compound	band gap (lab-measured) [eV]
GaS (R3m, 3-layer polytype, nanostructure, optical)	2.53
GeSe (Pnma, optical)	1.2
Li6PS5Cl (F-43m, powder, UV-vis diffuse reflectance)	3.88
ZnCr1.9Ho0.1Se4 (Fd-3m, doped, cubic normal spinel, UV-vis-NIR diffuse reflectance, 300 K)	1.24
MgAl2S4 (Pnma, optical absorption, 13 K)	4.33
Fe2O3 (R-3c, powder, rhombohedral corundum, UV-vis diffuse reflectance)	2.06
KGdS2 (R-3m, band edge in photoluminescence excitation)	3.76
ZnSnSb2 (I-42d)	0.4
In2O3 (R-3c, film)	3.02
ZrSSe (P-3m1, optical absorption)	1.32
GaAs0.991N0.009 (F-43m, film, photoluminescence peak at 10-300 K, 0 K)	1.29
GaN0.92Sb0.08 (P63mc, film, UV-Vis)	1.54
Al0.419Ga0.581N (P63mc, wurtzite (hexagonal), spectroscopic transmittance/reflectance)	4.23
NaBi(WO4)2 (I41/a, optical transmission, 300 K)	3.5
Ge0.96Sn0.04 (Fd-3m, film, photovoltage spectroscopy, 82 K)	0.63
Ag2In2SiSe6 (Cc, optical absorption edge, 100 K)	1.76
Lu2NiMnO6 (P21/c, UV-visible absorption)	1.56
Al0.825In0.175N (P63mc, film, spectroscopic ellipsometry, in the basal plane, 300 K)	4.35
BaSrTi2O6 (Pm-3m, optical absorption edge)	3.46
CaAs3 (P-1, triclinic CaP3-family structure, ARPES, 10 K)	0.16
GaS (P63/mmc, beta, hexagonal layered, optical transmission, 10 K)	2.62
AlN (P63mc, film, quoted edge for E perpendicular to c (A transition), in the basal plane, 300 K)	6.24
Mg3Sb1.1Bi0.9 (P-3m1, trigonal La2O3-type, FTIR spectroscopy with Kramers-Kronig analysis, 300 K)	0.24
LaS0.108Se0.892F (P4/nmm, diffuse reflectance)	2.23